For AgBiO3, the band gap is 0.87 eV. Consider AgIn0.95Sn0.05O2, which has a band gap of about 2.05 eV.